Ce3In
Band-gap energy: 0 eV

Al0.44In0.56P
Band-gap energy: 2.33 eV

InCuSeS
Band-gap energy: 1.2 eV

Ba3In2O6
Band-gap energy: 2.8 eV